By experiment, one obtains for Fe0.85Si0.15 (Im-3m, 300 K) a longitudinal speed of sound of 6.19 km/s.